The valence and conduction bands of barium aluminum sulfide are separated by 4.1 eV. For Cu2BaGeSe4, the gap is approximately 1.88 eV. It takes 6.56 eV to lift an electron across the gap of Ba2B5O9Cl. Cu2BaSnSe3S is characterized by a gap of around 1.55 eV.